Au (Fm-3m): Enthalpy of mixing of the disordered fcc Ag-Au solid solution at 50 at.% Ag (concentrated, not the dilute limit), per atom of alloy, relative to pure solid Au and Ag. Negative means that mixing is exothermic | measured | value -48 meV/atom